Li2ZnSiS4 exhibits a band gap of 3.9 eV.

Zn0.9Ge0.9Ga0.2N2 is a wide-gap material. Its band gap is 3.05 eV.

Cu1.93Zn0.98Si1.03Se4 is a semiconductor. Its band gap is around 2.22 eV.

ZnPS3 possesses a band gap of 3.4 eV.